OsW2 has a band gap of 0 eV. It is a metal. The band gap in LiMgP0.83V0.17O4 amounts to 3.9 eV.